Yb(MnSb)₂ possesses a band gap of 0.4 eV.

Consider GaAs0.25Sb0.75, which has a band gap of 0.68 eV.